composition	magnetic order (experimental)
Au4Mn (I4/m, tetragonal Ni4Mo-type)	ferromagnetic
Ni3P (I-4, down to 2 K, by SQUID magnetometry)	none
TbCo2Zn20 (Fd-3m, cubic CeCr2Al20 type, 1.4 K)	antiferromagnetic
NiAg2O2 (C2/m, down to 2 K, by magnetic susceptibility, on a powder)	antiferromagnetic
As4U3 (I-43d, at low temperature)	ferromagnetic
Li2MgMn3O8 (P4332, with cluster-glass dynamics, at 1.8 K, by magnetisation measurements, on a polycrystal)	ferromagnetic
UNi2Si2 (I4/mmm, of the U moments, k = (0, 0, 2/3) with a net moment, by neutron diffraction, on a single crystal, at low temperature, for U)	ferrimagnetic
Al8Fe4Yb (I4/mmm, of the Fe moments, at low temperature, for Fe)	antiferromagnetic
HoSb (Fm-3m, rock salt)	antiferromagnetic
CeRh2Si2 (I4/mmm, ThCr2Si2-type tetragonal)	antiferromagnetic
PrRu2Si2 (I4/mmm, of the Pr moments, by magnetisation measurements, on a single crystal, at low temperature, for Pr)	ferromagnetic
CeCuGa3 (I4mm, of the Ce moments, a longitudinal spin-density wave with k = (0.148, 0.148, 0), at 1.7 K, by neutron diffraction, on a powder, for Ce)	antiferromagnetic